E_g(Pb2MoO5) = 4.25 eV.

Ni2Mo3O8 (E_g = 1.7 eV) is a semiconductor.

MoAl3 is a metal, with no band gap.

Mo5Si3 has no band gap: it is a metal.